For Cd0.9432Zn0.0568Te, the band gap is 1.55 eV. For copper(I) telluride (Cu₂Te), E_g = 1.04 eV. CoGeTe possesses a band gap of 0.6 eV. Ga₂SeTe₂ has a band gap of about 1.27 eV.